Table 5. Forbidden gap of some solids
Material	Eg (eV)
C₈H₆Cl₂N₂	3.8
La₃Se₄Cl	1.75
Cs2SnCl4.86Br1.14	4.03
CsMgCl₃	8.5
GdBi₂ClO₄	2.34
CsPbBr0.6Cl2.4	2.79